Yttrium platinum borocarbide is metallic, so its band gap is 0 eV.

Another example is B4.3C, with a band gap of about 2.09 eV.